As measured, La5Pb3I (P63/mcm, 293 K) is found to have a unit cell of a = 9.74 Å, c = 6.95 Å, 31.7 Å³ per atom.
BaGaBO3F2 (P63/m) was studied experimentally, and its unit cell equals a = 4.91 Å, c = 9.62 Å, 12.5 Å³ per atom.
Nb0.85CoSb (F-43m) was studied experimentally, and its unit cell equals a = 5.9 Å.
As measured, Cd2SnO4 (Fd-3m) is found to have a unit cell of a = 9.18 Å.
CeIrSi3 (I4mm, polycrystal, 295 K) was studied experimentally, and its unit cell equals a = 4.25 Å, c = 9.7 Å.
DyMg2 (P63/mmc) was studied experimentally, and its unit cell equals a = 6.02 Å, c = 9.76 Å, 25.5 Å³ per atom.
TiPo (P63/mmc) was studied experimentally, and its unit cell equals a = 3.99 Å, c = 6.57 Å, 22.7 Å³ per atom.
YCo5 (P6/mmm) was studied experimentally, and its unit cell equals a = 4.91 Å, c = 3.98 Å, 13.9 Å³ per atom.
As measured, Lu2CoGa8 (P4/mmm, powder, tetragonal Ho2CoGa8 type) is found to have a unit cell of a = 4.18 Å, c = 10.9 Å.
As measured, Eu2B2O5 (P21/c, powder) is found to have a unit cell of a = 7.74 Å.
As measured, C6H4O3NCl (P-1, 293 K) is found to have a unit cell of 11.8 Å³ per atom.
As measured, Pb4Fe3O8Br (P4/mmm, powder, 10 K) is found to have a unit cell of a = 3.91 Å, c = 15.51 Å.
As measured, GdH9C6O9 (P21, 150 K) is found to have a unit cell of 9.8 Å³ per atom.
C4H6O (P21/c, 223 K) was studied experimentally, and its unit cell equals 8.0 Å³ per atom.
C11H5S2 (P21/c, 100 K) was studied experimentally, and its unit cell equals 11.5 Å³ per atom.
As measured, Sr3Mo2O7 (I4/mmm, powder) is found to have a unit cell of a = 3.97 Å, c = 20.59 Å.
C10H5FN2 (P-1, 293 K) was studied experimentally, and its unit cell equals a = 6.95 Å, b = 7.37 Å, c = 9.15 Å.
As measured, ThMn2Si2 (I4/mmm) is found to have a unit cell of a = 4.02 Å, c = 10.49 Å.
As measured, OsSb2 (Pnnm) is found to have a unit cell of a = 5.91 Å, c = 3.2 Å.
As measured, KMnCuSe2 (I4/mmm) is found to have a unit cell of a = 4.09 Å.
ScV0.4P0.6O4 (I41/amd) was studied experimentally, and its unit cell equals a = 6.65 Å, c = 5.92 Å.
As measured, LiMnVO4 (Cmcm, 297 K) is found to have a unit cell of a = 5.76 Å, b = 8.74 Å, c = 6.36 Å, 11.5 Å³ per atom.
As measured, Na5CuH2O4 (Pnma) is found to have a unit cell of a = 6.07 Å, b = 8.91 Å, c = 12.01 Å, 13.5 Å³ per atom.
CsCrAs2O7 (P21/c, 293 K) was studied experimentally, and its unit cell equals 15.1 Å³ per atom.